Europium(II) telluride possesses a gap of 2.0 eV.

Another example is EuErCuSe₃, with a gap of 1.79 eV.